Table 2. Band-gap energy of some solids
Material	$E_g$ (eV)
In0.91Ga0.09As	0.47
AgIn5Se8	1.1
Zn5In2S8	2.84
Ba2GdInSe5	2.24
Rb2InP2S7	3.23
CeNiIn4	0
CuInS1.2Se0.8	1.16
UPdIn	0
CsInSe2	2.81
Nb2InC	0